Laboratory data

Task: give the experimental result for MgH2C2O4 (P21/c, 90 K).
Answer: unit cell 15.04 Å³ per atom

Q: What unit cell has been measured for Na5Bi(WO4)4 (I41/a, 300 K)?
A: a = 11.543 Å, c = 11.414 Å.

Task: give the experimental result for Cs2Mo2PbO8 (C2/m, 296 K).
Answer: unit cell 19.26 Å³ per atom

Q: What unit cell has been measured for Na2CuH12S2O14 (P21/c, 291 K)?
A: 10.97 Å³ per atom.

Q: What unit cell has been measured for EuDy2O4 (Pnma, powder)?
A: b = 3.432 Å.

Q: What unit cell has been measured for Rb4GeO4 (P21/c)?
A: 20.65 Å³ per atom.

Q: What unit cell has been measured for Na2U2SiO8F2 (I41/amd)?
A: a = 6.975 Å, c = 18.31 Å, 14.85 Å³ per atom.

Q: What unit cell has been measured for NpSeO5 (P21/m, 296 K)?
A: 15.07 Å³ per atom.